composition, source, unit cell
"C8H4Cu3IN8 (C2/m, 293 K)", measured, 11.96 Å³ per atom
Mg2.99Y0.01Sb2 (P-3m1), measured, "a = 4.559 Å, c = 7.227 Å"
Zn3BPO7 (Cm), measured, "a = 9.725 Å, b = 12.72 Å, c = 4.874 Å"
FeAgSe2O6 (Pna21), measured, "a = 13.975 Å, b = 5.249 Å, c = 7.609 Å, 13.95 Å³ per atom"
"H7C2SNO2 (P21/c, 150 K)", measured, 9.47 Å³ per atom
Li2.8As0.8Se0.2 (Fm-3m), measured, a = 6.157 Å
"Pd3Pb (Pm-3m, powder, 296 K)", measured, a = 4.031 Å
Cu3Sb0.3Sn0.7S4 (I-42m), measured, "a = 5.376 Å, c = 10.738 Å"
"Fe2.87GeTe2 (P63/mmc, 295 K)", measured, "a = 4.004 Å, c = 16.282 Å"
TlInTe2.04 (I4/mcm), measured, "a = 8.482 Å, c = 7.192 Å"
YC2 (I4/mmm), measured, "a = 3.664 Å, c = 6.169 Å"
Rb2PuCl6 (P63mc), measured, "a = 7.377 Å, c = 11.88 Å, 31.11 Å³ per atom"
Li3GaAs2 (Cmce), measured, "a = 11.963 Å, b = 12.163 Å, c = 5.998 Å"
"C4H3ClCuN2 (P21/c, 296 K)", measured, 11.96 Å³ per atom
AgBi3S5 (C2/m), measured, 24.46 Å³ per atom
Sb2.07As0.93S2 (C2/m), measured, "a = 10.75 Å, b = 3.959 Å, c = 12.49 Å"
La3AlN0.98O0.04 (Pm-3m), measured, a = 5.095 Å
Pu2Ni17 (P63/mmc), measured, "a = 8.29 Å, c = 8.01 Å, 12.55 Å³ per atom"
VC0.60N0.40 (Fm-3m), measured, a = 4.144 Å
UFeSi (Pnma), measured, "a = 6.996 Å, b = 4.06 Å, c = 6.856 Å, 16.23 Å³ per atom"
"CoO2 (P-3m1, powder)", measured, "a = 2.82 Å, c = 4.238 Å"
"KC2O3N10H3 (P21/c, 170 K)", measured, 11.70 Å³ per atom
K3Nb3B2O12 (Pmc21), measured, "a = 15.162 Å, b = 3.968 Å, c = 17.506 Å, 13.17 Å³ per atom"
Ca3Ge2As4 (P21/c), measured, 24.41 Å³ per atom